| Crystal | E_g (eV) |
|---|---|
| Nb₃Pb | 0 |
| Tl₄PbI₆ | 2.35 |